Band-gap energy
- LaIrAs: 0 eV
- Ir2Lu: 0 eV
- Ir3Si5: 1.2 eV
- distrontium iridium tetroxide: 0.62 eV
- K2Hg6S7: 1.51 eV
- KAg3Se2: 1.0 eV